| Crystal | Band gap (eV) |
|---|---|
| Ba2Mn2Sb2O | 0.59 |
| calcium manganite | 1.55 |